Experimental results

Q: What unit cell has been measured for GdGaO3 (Pnma, 295 K)?
A: c = 5.32 Å.

Task: give the experimental result for CdIn2S4 (Fd-3m).
Answer: unit cell a = 10.8 Å

Q: What unit cell has been measured for La5Re3CoO16 (P-1, powder, 285 K)?
A: c = 10.17 Å.

Q: What unit cell has been measured for PH10C5N3O4 (C2/c, 120 K)?
A: 9.7 Å³ per atom.

Task: give the experimental result for C11H9N2O3S (P21/c, 123 K).
Answer: unit cell 10.0 Å³ per atom

Task: give the experimental result for USi2Ni2 (I4/mmm).
Answer: unit cell a = 3.97 Å, c = 9.52 Å, 15.0 Å³ per atom

Task: give the experimental result for SrGaGe (P6/mmm, 160 K).
Answer: unit cell a = 4.26 Å, c = 4.73 Å

Q: What unit cell has been measured for CaC12O8N6H26Br2 (P-1, 295 K)?
A: 10.2 Å³ per atom.